What is the gap of MnTe? It is 1.3 eV.

MoH₂Te₂O₈ (E_g = 3.39 eV) is a wide-gap material.